CsHfCuSe3 is known to have a band gap of 1.2 eV.

YbInCu4 is a metal (E_g = 0 eV).

For Cu0.2Ag0.8InTe2, E_g = 0.93 eV.

What is the band gap of LaCuSb2? It has none, as it is a metal.

The band gap of BaCuSeF is around 3.0 eV.

YCu2 is a metal, with no band gap.